Experiments find that Sb2Se3 (Pnma) has a unit cell of a = 11.68 Å, b = 3.98 Å, c = 11.58 Å, 26.92 Å³ per atom.

Experiments find that Gd2Cu2Cd (P4/mbm) has a unit cell of a = 7.562 Å, c = 3.802 Å.

Experiments find that K4Na2TeO6 (P21/c) has a unit cell of 15.38 Å³ per atom.

Experiments find that LaMnO3 (Pnma, powder, 295 K) has a unit cell of a = 5.747 Å.

Experiments find that C24H12B2N4S4 (P-1, 173 K) has a unit cell of a = 7.803 Å, b = 7.855 Å, c = 9.867 Å.

Experiment gives Ti5Si3 (P63/mcm) a unit cell of a = 7.46 Å, c = 5.152 Å.

Experiment gives Sr2InF7 (P21/c) a unit cell of 13.81 Å³ per atom.

Experiment gives TiN (Fm-3m, film) a unit cell of a = 4.247 Å.

Experiment gives NaAl3P2H4O12 (P21/c) a unit cell of 9.11 Å³ per atom.

Experiments find that Co6Te3Cl2O12 (P42/mbc) has a unit cell of a = 8.387 Å, c = 18.563 Å, 14.19 Å³ per atom.

Experiments find that Pr4Se3O4 (Amm2, 293 K) has a unit cell of a = 8.499 Å, b = 4.028 Å, c = 12.926 Å, 20.11 Å³ per atom.

Experiment gives AgCrSe2 (R3m, hexagonal delafossite-type, polar R3m, hexagonal setting, 300 K) a unit cell of a = 3.682 Å, c = 21.233 Å.

Experiments find that GePbO3 (R-3, 293 K) has a unit cell of a = 15.598 Å, c = 7.296 Å, 17.08 Å³ per atom.

Experiment gives YH2 (Fm-3m, fcc (beta phase, fluorite type), 300 K) a unit cell of a = 5.2 Å.

Experiments find that Cs2TeI6 (Fm-3m, powder, 10 K) has a unit cell of a = 11.589 Å.

Experiments find that VAgH2O4 (Pnma) has a unit cell of a = 7.147 Å, b = 3.655 Å, c = 15.763 Å, 12.87 Å³ per atom.

Experiment gives Sc0.5Nb0.5Fe2 (P63/mmc, 300 K) a unit cell of a = 4.897 Å, c = 8.004 Å.

Experiments find that Mn2Sn (P63/mmc) has a unit cell of a = 4.392 Å, c = 5.457 Å, 15.19 Å³ per atom.

Experiment gives N2O3 (P212121) a unit cell of a = 5.069 Å, b = 6.48 Å, c = 8.633 Å, 14.18 Å³ per atom.

Experiments find that MoO3 (Pnma, powder, orthorhombic alpha-MoO3, the setting) has a unit cell of a = 13.867 Å, b = 3.695 Å, c = 3.957 Å.

Experiments find that BaFe2Al9 (P6/mmm) has a unit cell of a = 8.04 Å.

Experiments find that Na0.9Li0.1La0.95Eu0.05MgWO6 (C2/m) has a unit cell of a = 7.818 Å, b = 7.822 Å, c = 7.894 Å.

Experiment gives Ba3NaOs2O9 (P63/mmc, 293 K) a unit cell of a = 5.886 Å, c = 14.345 Å, 14.35 Å³ per atom.

Experiment gives PrB7IO15 (P21/c, 100 K) a unit cell of 14.34 Å³ per atom.

Experiments find that HgSe0.4S0.6 (F-43m) has a unit cell of a = 5.947 Å.

Experiments find that FeWO4 (P2/c, powder) has a unit cell of a = 4.725 Å, b = 5.696 Å, c = 4.95 Å.

Experiments find that CsGaS2 (C2/c, monoclinic TlGaSe2 type, layered, 293 K) has a unit cell of a = 10.572 Å, b = 10.571 Å, c = 16.085 Å.

Experiments find that LiNb0.08Ta0.92O3 (R3c) has a unit cell of a = 5.149 Å, c = 13.781 Å.

Experiments find that LaBO3 (Pnma) has a unit cell of a = 5.88 Å, b = 5.13 Å, c = 8.3 Å, 12.52 Å³ per atom.

Experiment gives C6H7N2 (P-1, 100 K) a unit cell of 8.25 Å³ per atom.

Experiments find that KTb(MoO4)2 (Pbcn, orthorhombic layered, Pbcn setting, 100 K) has a unit cell of a = 5.083 Å, b = 18.127 Å, c = 7.987 Å.

Experiments find that Rb2W2O7 (P21/c) has a unit cell of a = 3.965 Å, b = 14.119 Å, c = 6.042 Å.